Values from experiment

## ZnO (P63mc, from the gap's dependence on isotopic mass)
Experimental results
zero-point shift of the gap: -164 meV